Reported measurements

| formula | superconducting temperature [K], measured |
|---|---|
| BiPd (P21, by electrical resistivity) | 3.87 |
| ThB2Ru3 (P6/mmm) | 1.79 |
| LaRu2As2 (I4/mmm, the onset of the transition, by magnetic susceptibility, on a polycrystal) | 7 |
| InHg (R-3m, by an induced-current method) | 3.81 |
| Nb5Se4 (I4/m, by heat capacity, on a polycrystal) | 1.85 |
| C2CoTh (Amm2, from the heat capacity, on a polycrystal) | 2.53 |
| CeNi2B2C (I4/mmm, roughly) | 0.1 |
| La3(B3Ru4)2 (Fmmm, by magnetic susceptibility, on a polycrystal) | 3.15 |
| AlNb2 (P42/mnm) | 0.74 |
| Zr3Ir (I-42m, from the heat capacity, on a polycrystal) | 2.31 |
| SrGe3 (I4/mmm) | 6 |
| NaSn2As2 (R-3m, by resistivity and specific heat, on single crystals) | 1.3 |
| YCBr (C2/m) | 5.04 |
| LuGa3 (Pm-3m, give or take 0.25, by magnetisation, heat capacity and resistivity, on a single crystal) | 2.2 |
| Zr2Rh (I4/mcm, by heat capacity) | 11.3 |
| Al2Mo3C (P4132, at the onset, by electrical resistivity, on a polycrystal) | 9.2 |